Table 7. Band-gap energy of some solids
Material	$E_g$ (eV)
Pb₃Sb₈S₁₅	1.6
gold diantimonide (AuSb₂)	0
chromium antimony triselenide	0.7
SrFe₄Sb₁₂	0
PbSb₂S₄	1.13
antimony sulfoiodide (SbSI)	1.84
cesium antimony bromide	2.36
Ga0.938In0.062As0.059Sb0.941	0.64
cesium silver antimony bromide	1.64
uranium diantimonide	0